KH₂PO₄ has a 7.0 eV band gap. EuH₂'s band gap is 1.85 eV.